Reported measurements

Researchers measured ZnSnSb2 (I-42d, polycrystal, 85% dense, subtracted, 295 K) and found that its thermal conductivity is 4.1 W/(m K).
When Ca2.958Fe0.042Al2Si3O12H0.28 (Ia-3d, 295 K) is measured, the thermal conductivity is 4.1 W/(m K).